Bandgap
- YCoC: 0 eV
- Ir3Y: 0 eV
- Ir3Si5Y2: 0 eV
- YB2Ru3: 0 eV
- Y2Ta2O5N2: 2.2 eV
- YZnAsO: 1.9 eV